{"formula": "C14H18Br2N2Pd (P-1, 100 K)", "source": "measured", "unit cell": "10.39 Å³ per atom"}
{"formula": "GdAu (Pm-3m)", "source": "measured", "unit cell": "a = 3.601 Å, 23.35 Å³ per atom"}
{"formula": "Tb2Al3Si2 (C2/m, 295 K)", "source": "measured", "unit cell": "a = 10.195 Å, b = 4.044 Å, c = 6.608 Å"}
{"formula": "Zn13Rh (C2/m)", "source": "measured", "unit cell": "a = 10.908 Å, b = 7.537 Å, c = 5.127 Å"}
{"formula": "MnO (Fm-3m)", "source": "measured", "unit cell": "a = 4.451 Å, 11.02 Å³ per atom"}
{"formula": "Cr0.2Fe1.8O3 (R-3c)", "source": "measured", "unit cell": "a = 5.031 Å, c = 13.715 Å"}
{"formula": "DyH9C5N2O8 (C2221, 296 K)", "source": "measured", "unit cell": "a = 6.684 Å, b = 18.468 Å, c = 8.476 Å, 10.46 Å³ per atom"}
{"formula": "CaAl4O7 (C2/c)", "source": "measured", "unit cell": "12.40 Å³ per atom"}
{"formula": "Co0.95Zn0.05Fe2O4 (Fd-3m, 295 K)", "source": "measured", "unit cell": "a = 8.39 Å"}
{"formula": "Cd2SnO4 (Fd-3m)", "source": "measured", "unit cell": "a = 9.177 Å"}
{"formula": "NaTiCuS3 (Pnma)", "source": "measured", "unit cell": "a = 12.738 Å, b = 3.554 Å, c = 9.539 Å"}
{"formula": "Zn0.4Cu0.6CrFeO4 (Fd-3m)", "source": "measured", "unit cell": "a = 8.381 Å"}
{"formula": "Bi1.995Ta0.005Se3 (R-3m, 300 K)", "source": "measured", "unit cell": "a = 4.14 Å, c = 28.637 Å"}
{"formula": "La3Cu4P4O2 (I4/mmm, powder)", "source": "measured", "unit cell": "a = 4.039 Å, c = 26.817 Å"}
{"formula": "C4H3O4N3 (P21/c, 295 K)", "source": "measured", "unit cell": "10.31 Å³ per atom"}
{"formula": "H5C2SN2O2 (Pna21, 143 K)", "source": "measured", "unit cell": "a = 7.324 Å, b = 9.82 Å, c = 13.738 Å, 10.29 Å³ per atom"}
{"formula": "Sr3Hg2 (P4/mbm)", "source": "measured", "unit cell": "a = 8.883 Å, c = 4.553 Å"}
{"formula": "KC3O3N4H5S (P21/c, 294 K)", "source": "measured", "unit cell": "11.60 Å³ per atom"}
{"formula": "NdP5O14 (P21/c, 300 K)", "source": "measured", "unit cell": "12.87 Å³ per atom"}
{"formula": "ReH4NO4 (I41/a, 100 K)", "source": "measured", "unit cell": "a = 6.003 Å, c = 12.426 Å, 11.19 Å³ per atom"}
{"formula": "PrPH5CO7 (P-1, 296 K)", "source": "measured", "unit cell": "11.40 Å³ per atom"}
{"formula": "Mo0.4Ta0.6S2 (R3m, 3-layer polytype)", "source": "measured", "unit cell": "a = 3.263 Å, c = 18.12 Å"}
{"formula": "AlPO4 (Ccc2)", "source": "measured", "unit cell": "a = 13.794 Å, b = 23.9 Å, c = 8.417 Å, 19.27 Å³ per atom"}
{"formula": "LuNi2 (Fd-3m)", "source": "measured", "unit cell": "a = 7.083 Å, 14.81 Å³ per atom"}
{"formula": "C16H22NO3 (P-1, 93 K)", "source": "measured", "unit cell": "8.77 Å³ per atom"}
{"formula": "GaCuS2 (F-43m)", "source": "measured", "unit cell": "a = 5.309 Å"}
{"formula": "C16H20NS (P-1, 100 K)", "source": "measured", "unit cell": "9.28 Å³ per atom"}
{"formula": "TlI (Cmcm)", "source": "measured", "unit cell": "a = 4.57 Å, b = 12.92 Å, c = 5.24 Å, 38.67 Å³ per atom"}
{"formula": "Co0.6Mn0.4Fe2O4 (Fd-3m)", "source": "measured", "unit cell": "a = 8.378 Å"}
{"formula": "NdMnSbO (P4/nmm)", "source": "measured", "unit cell": "a = 4.165 Å, c = 9.462 Å"}
{"formula": "Rb2HgC4N4 (R-3c)", "source": "measured", "unit cell": "a = 9.076 Å, c = 46.05 Å, 24.89 Å³ per atom"}
{"formula": "K3Mo10O30 (C2/m)", "source": "measured", "unit cell": "14.08 Å³ per atom"}